The forbidden gap is 6.6 eV for BaSi₂O₂N₂, 1.18 eV for Ba2MnO2Ag1.86Se2, 2.94 eV for Ba₂In₂O₅ and 4.9 eV for BaZr0.999Bi0.001O3.